Band gap
- BaNbO2N: 1.7 eV
- Ba3Sc1.5In0.5O5Cu2S2: 2.8 eV
- BaCr2As2: 0 eV
- barium digermanide (BaGe2): 1.0 eV